Take the gap of Ce3Pt3Sb4 to be approximately 0.08 eV.

For YPtSb, Eg = 0.16 eV.

PtFe is metallic, so its gap is 0 eV.

The gap of Pt2Y is 0 eV, as it is metallic.

ThPt2 is a metal, with no gap.

Another example is PtAs2, with a gap of approximately 0.5 eV.

PtCo is a metal, with no gap.

SrPt2 has a gap of 0 eV. It is a metal.

PtGa2 has no gap: it is a metal.

UPt3 is a metal (Eg = 0 eV).